LaNi₂Ge₂ has a band gap of 0 eV. It is a metal. Another example is KLaGeS₄, with a band gap of approximately 3.4 eV. LaCrGe₃ is a metal, with no band gap. LaMg has no band gap: it is a metal. Lanthanum sesquioxide possesses a band gap of 6.0 eV. What is the band gap of LaRu₂As₂? It has none, as it is a metal. For Ba₂LaBiO₆, the band gap is about 1.6 eV. La₂Au₃Sn₆ is metallic, so its band gap is 0 eV. What is the band gap of La₄As₃? It has none, as it is a metal. Lanthanum disilicide (LaSi₂) has a band gap of 0 eV. It is a metal.